KSnAs is a semiconductor whose band gap is approximately 0.65 eV.

The valence and conduction bands of K₂ZnS₂ are separated by approximately 3.9 eV.